Band gap
- Nb6Sn5: 0 eV
- C16H22Br6F2N2Sn: 2.58 eV
- Pb0.93Sn0.07Te: 0.16 eV
- SnB2O3F2: 5.1 eV
- LaRhSn: 0 eV
- LuPd2Sn: 0 eV
- PbSnS2: 1.05 eV
- Li2HgSnSe4: 1.93 eV
- Ba3SnSb2Se8: 0.97 eV
- Cu2MgSnS4: 1.6 eV